How wide is the band gap in Sr2Cu(ClO)2? It's 2.0 eV.

Cu3O4V is a semiconductor. Its band gap is 1.17 eV.

For KHfCuS3, the band gap is 1.7 eV.

Sr2GaO3CuS is characterized by a band gap of 2.43 eV.

Cu(OH)Cl (Eg = 2.4 eV) is a semiconductor.

The accepted value for the band gap of MnCu2GeSe4 is around 1.48 eV.

Na3Cu4S4 is a metal (Eg = 0 eV).

ScCuCa0.05O2 exhibits a band gap of 3.93 eV.

Eg(MgCu2O3) = 1.0 eV.

CuTlTe2 possesses a band gap of 0.9 eV.